Bi12SnO20
Energy gap: 2.86 eV

C8H22N2OBi2I8
Energy gap: 1.91 eV

scandium vanadate (ScVO4)
Energy gap: 3.49 eV

PbVO3Cl
Energy gap: 2.25 eV

Na2CaV4O12
Energy gap: 2.92 eV

chromium niobate
Energy gap: 2.39 eV

silver(I) periodate (AgIO4)
Energy gap: 1.69 eV

Pb4(BO3)2SO4
Energy gap: 3.65 eV

C4H4N6O5
Energy gap: 2.45 eV

iron(II) pyroborate (Fe2B2O5)
Energy gap: 3.6 eV